## NpSi2Ru2 (I4/mmm, of the Np moments, below 27.5 K, by neutron diffraction, on a single crystal, for Np)
Experimental results
direction of the moments: along c

## SrFe2As2 (I4/mmm, in the slightly orthorhombic phase below 205 K, at 1.5 K, by neutron diffraction, on a powder)
Experimental results
direction of the moments: in the basal plane, along the longer Fe–Fe distance

## MnTe2 (Pa-3, in a noncoplanar pattern)
Experimental results
direction of the moments: along the ⟨111⟩ body diagonals

## LiMnPO4 (Pnma, at 5 K, by neutron diffraction, on a single crystal)
Experimental results
direction of the moments: along the 10.5 Å axis

## CsCoCl3 (P63/mmc, at 4.2 K, by neutron diffraction, on a single crystal)
Experimental results
direction of the moments: along c

## Nd2BaNiO5 (Immm, of the Nd moments, with the Ni moments about 35° from it, down to 2 K, by neutron diffraction, on a powder, for Nd)
Experimental results
direction of the moments: along the 11.6 Å axis

## K2NiF4 (I4/mmm)
Experimental results
direction of the moments: along c

## VF2 (P42/mnm, in a spiral along the c axis, at 1.3 K, by neutron diffraction, on a powder and single crystals)
Experimental results
direction of the moments: in the basal plane

## MnS (F-43m, by neutron diffraction)
Experimental results
direction of the moments: perpendicular to the magnetic order's unique cube axis

## PrNi2B2C (I4/mmm, of the Pr moments, by neutron diffraction, for Pr)
Experimental results
direction of the moments: along [110]

## CaMn2Ge2 (I4/mmm, at 2 K, by neutron diffraction, on a polycrystal)
Experimental results
direction of the moments: along c

## Sr2MnClO3 (P4/nmm)
Experimental results
direction of the moments: along c

## UTeAs (I4/mmm, at liquid helium temperature, by neutron diffraction)
Experimental results
direction of the moments: along c

## AlNiU (P-62m, of the U moments, for U)
Experimental results
direction of the moments: along c

## UGaNi (P-62m, of the U moments, for U)
Experimental results
direction of the moments: along c

## HoAuSn (P63mc, at 1.6 K, by neutron diffraction)
Experimental results
direction of the moments: along c